Table 9. Bandgap of some solids
Material	$E_g$ (eV)
hafnium(IV) oxide	5.8
potassium calcium niobate (KCa2Nb3O10)	3.5